Experimental results

[experimental] Cs4Cd(BiCl6)2 (R-3m, nanostructure): unit cell = a = 7.57 Å, c = 37.36 Å
[experimental] As5Pb3S10 (P21): unit cell = 22.7 Å³ per atom
[experimental] CuInS0.3Se1.7 (I-42d, nanostructure): unit cell = a = 5.76 Å, c = 11.52 Å
[experimental] Cu2ZnSnSe4 (I-4, powder): unit cell = c = 11.35 Å
[experimental] Na2Cu(CO3)2 (P21/c): unit cell = a = 5.64 Å, c = 6.18 Å
[experimental] BaGe0.5TeS (Cmcm, 293 K): unit cell = a = 4.55 Å, b = 13.89 Å, c = 7.04 Å
[experimental] YPS4 (I41/acd): unit cell = a = 10.66 Å, c = 18.99 Å, 22.5 Å³ per atom
[experimental] CoO (Fm-3m): unit cell = a = 4.26 Å
[experimental] Ba2B4Se13 (P21/c): unit cell = 24.4 Å³ per atom
[experimental] Ti0.9Nb0.1S2 (P-3m1): unit cell = a = 3.4 Å, c = 5.71 Å
[experimental] Mn3(SeO3)3H2O (P-1, powder, triclinic selenite hydrate, 2 K): unit cell = a = 8.32 Å, b = 8.26 Å, c = 8.99 Å
[experimental] V2FeAg3O8 (C2/c, 293 K): unit cell = 12.8 Å³ per atom
[experimental] Co2Ti0.8V0.2Al (Fm-3m): unit cell = a = 5.82 Å
[experimental] FeSb2S4 (Pnma): unit cell = a = 11.4 Å, b = 3.76 Å, c = 14.15 Å, 21.6 Å³ per atom
[experimental] Sr2LiAlGe2 (Cmce, Na2LiAlP2 type, orthorhombic, Cmce setting, 200 K): unit cell = a = 12.62 Å, b = 14.57 Å, c = 6.31 Å
[experimental] UFe2Si2 (I4/mmm): unit cell = c = 9.54 Å
[experimental] H4C4S (P21, 2 K): unit cell = 11.5 Å³ per atom
[experimental] Nd2VFeO6 (Pnma): unit cell = a = 5.59 Å, b = 7.75 Å, c = 5.45 Å
[experimental] MoSi2 (I4/mmm): unit cell = a = 3.2 Å
[experimental] C12H6I2N (P-1, 293 K): unit cell = 14.6 Å³ per atom
[experimental] EuAsO4 (I41/amd): unit cell = a = 7.16 Å, c = 6.38 Å
[experimental] MgPd (Pm-3m): unit cell = a = 3.12 Å, 15.2 Å³ per atom
[experimental] KLa(WO4)2 (I41/a, 300 K): unit cell = a = 5.44 Å
[experimental] Al0.65Zn0.35 (Fm-3m, 295 K): unit cell = a = 4.02 Å